{"formula": "Yb2AlSi2 (P4/mbm, below 8 K, from the heat capacity, on a single crystal, or 182 by another analysis of the same data)", "source": "lab-measured", "Sommerfeld coefficient [mJ/(mol K²)]": 220}
{"formula": "LaIrGe3 (I4mm, below 8 K, from the heat capacity, on a polycrystal)", "source": "lab-measured", "Sommerfeld coefficient [mJ/(mol K²)]": 4}
{"formula": "Ru2UZn20 (Fd-3m, roughly, at a low temperature, by relaxation calorimetry, on a single crystal)", "source": "lab-measured", "Sommerfeld coefficient [mJ/(mol K²)]": 188}
{"formula": "Ag5Pb2O6 (P-31m, below 3.3 K, from the heat capacity, on single crystals)", "source": "lab-measured", "Sommerfeld coefficient [mJ/(mol K²)]": 3.42}
{"formula": "NiSi (Pnma)", "source": "lab-measured", "Sommerfeld coefficient [mJ/(mol K²)]": 1.73}
{"formula": "TaSe2 (P63/mmc, with the Fermi surface partly gapped by charge-density waves, from the heat capacity)", "source": "lab-measured", "Sommerfeld coefficient [mJ/(mol K²)]": 4.5}
{"formula": "LaRhIn5 (P4/mmm, from the heat capacity)", "source": "lab-measured", "Sommerfeld coefficient [mJ/(mol K²)]": 5.7}
{"formula": "CeCrGe3 (P63/mmc, at a low temperature, from the heat capacity, on a polycrystal)", "source": "lab-measured", "Sommerfeld coefficient [mJ/(mol K²)]": 130}
{"formula": "C2PtU2 (I4/mmm)", "source": "lab-measured", "Sommerfeld coefficient [mJ/(mol K²)]": 150}
{"formula": "CeCu2Ge2 (I4/mmm, in the antiferromagnetic state, towards 0 K)", "source": "lab-measured", "Sommerfeld coefficient [mJ/(mol K²)]": 100}
{"formula": "UPtGa5 (P4/mmm)", "source": "lab-measured", "Sommerfeld coefficient [mJ/(mol K²)]": 57}
{"formula": "LaIr2Si2 (P4/nmm, from the heat capacity, on a polycrystal)", "source": "lab-measured", "Sommerfeld coefficient [mJ/(mol K²)]": 8.1}